Reported measurements

composition, source, bulk modulus [GPa]
"SrSO4 (Pnma, 100 K)", measured, 63
PtN2 (Pa-3), measured, 372
"LiCl (Fm-3m, 4.2 K)", measured, 35.4
ZnGeP2 (I-42d), measured, 79
Si3N4 (P63/m), measured, 259
"MoAlB (Cmcm, ceramic, layered orthorhombic MoAlB, 300 K)", measured, 232.9
"Ti3Al1.1C1.8 (P63/mmc, 300 K)", measured, 165
"C3H7O2N (P212121, give or take 0.6)", measured, 13.1
"HgF2 (Fm-3m, powder)", measured, 94.4
"CaF2 (Fm-3m, 298 K)", measured, 84.5
"Ta0.904W0.096 (Im-3m, 298 K)", measured, 205.1
"Mg2C3 (C2/m, powder)", measured, 103
"HgGa2S4 (I-4, powder, defect chalcopyrite)", measured, 48.1
Mg3Sb2 (P-3m1), measured, 36.4
"Au (Fm-3m, 300 K)", measured, 172.5
"GaP (F-43m, zinc blende)", measured, 87.5